URhGa is a metal, with no band gap.

How wide is the band gap in CdGa2S2Se2? It's about 2.67 eV.

The band gap of Ga1.4In0.6O3 is 3.98 eV.

How wide is the band gap in CuAl0.5Ga0.5Se2? It's 2.21 eV.

The band gap of Ga0.85In0.15Se (1.89 eV) is narrower than that of MgGa2Se4 (I-4) (2.96 eV).

Ga0.995B0.005Se ($E_g$ = 1.96 eV) is a semiconductor.

LuGa3 is a metal ($E_g$ = 0 eV).

What is the band gap of Co2FeGa? It has none, as it is a metal.

It takes about 1.1 eV to lift an electron across the band gap of gallium sesquitelluride (Ga2Te3).